Band gap
- VI3: 0.7 eV
- RhV3: 0 eV
- YVSe2O8: 2.7 eV
- LaVO3: 1.1 eV
- Ti0.875V0.125O2: 2.59 eV
- Tl3VS4: 1.8 eV